What is the band gap of Mn3Sn? It has none, as it is a metal.

MnAl3 is a metal, with no band gap.

SrMnGe2O6 possesses a band gap of about 3.39 eV.

YMn2O5's band gap is 1.21 eV.

Co2MnGe has a band gap of 0 eV. It is a metal.

With a band gap of 9.0 eV, MnF2 is an insulator.